YZnAsO
Band gap: 1.9 eV

BaPd2As2
Band gap: 0 eV

AsP
Band gap: 0.23 eV

Hg3AsSe4Br
Band gap: 2.1 eV

Ga2.5As1.5Se1.5
Band gap: 1.6 eV

germanium diarsenide (GeAs2)
Band gap: 1.06 eV